ZnFe2O4 exhibits a band gap of 1.9 eV.

The band gap of FeAsSe (0.6 eV) is narrower than that of FeCr2O4 (2.5 eV).

Bi2Fe4O9 is characterized by a band gap of around 2.1 eV.